Table 6. Band gap of some solids
Material	Eg (eV)
Y4O4Se2.83	1.28
Rb3Cu8Se6	0
Cu2BaSnSeS3	1.8
Ba3SnSb2Se8	0.97